Take the forbidden gap of BaZn(SeO3)2 to be 3.8 eV.

Take the forbidden gap of BaNb2P2O11 to be 3.55 eV.